Some typical values of the energy gap are 4.15 eV for CsPbCO3F, 2.28 eV for LaS0.254Se0.746F, 11.5 eV for NaF, 5.38 eV for Sr2ScO3F, 3.39 eV for Nb3O7F, 3.12 eV for Ag2ZrF2(SeO3)2, 2.35 eV for LaFS0.51Se0.49, 6.36 eV for KSrCO3F, 3.8 eV for U3F12(H2O) and 5.2 eV for PbClF.